Some typical values of the band-gap energy are 0 eV for LaAlGe, 4.91 eV for CaAlSiN₃, 3.5 eV for CuAlS₂, 0 eV for TaAl₃, 0.94 eV for Al0.2Ga0.8Sb, 2.33 eV for Al0.44In0.56P, 0 eV for Zr₂Al, 0 eV for AlNiU, 0 eV for Al₂Lu and 0 eV for YbAl₃.